Band-gap energy
- SrTmCuS₃: 2.57 eV
- ZnTm₂S₄: 3.6 eV
- thulium monotelluride (TmTe): 0.3 eV
- thulium sesquisulfide (Tm₂S₃): 2.43 eV
- UNiGa: 0 eV
- As₄U₃: 0 eV
- UPd₂Ga: 0 eV
- UAsSe: 0 eV
- Pt₂SnU₂: 0 eV
- UPt₃: 0 eV